Li2CuMo2O8 and NaLiZnS2 have gaps of 1.54 and 3.41 eV, respectively. LiLa3GeS7's gap is 3.02 eV. Take the gap of Li2PtO3 to be 2.3 eV.